Table 5. Energy gap of some solids
Material	$E_g$ (eV)
Sr2InO3CuSe	1.88
MnCuSb	0